Reported measurements

By experiment, one obtains for HfTe5 (Cmcm, Arrhenius fit of resistance) a band gap of 0.022 eV. By experiment, one obtains for AgCuS (Cmc21, room-temperature orthorhombic (beta), optical diffuse reflectance) a band gap of 0.9 eV. Measurements on Cu2ZnGeSe4 (I-4, film, kesterite, external quantum efficiency and photoluminescence, 300 K) yield a band gap of 1.4 eV. Measurements on Rb3Ti3P5O20 (Pca21, orthorhombic, UV-Vis diffuse reflectance) yield a band gap of 3.5 eV. By experiment, one obtains for WO3 (P-1, triclinic delta) a band gap of 2.8 eV. By experiment, one obtains for Zn0.95Na0.05O (P63mc, film, optical transmission) a band gap of 3.2 eV. Measurements on Si (Fd-3m, film, 1.9 nm, (001) face, synchrotron UPS (valence edge) with X-ray absorption in fluorescence yield (conduction edge)) yield a band gap of 1.6 eV. By experiment, one obtains for V2PbO6 (Pnma) a band gap of 2.6 eV.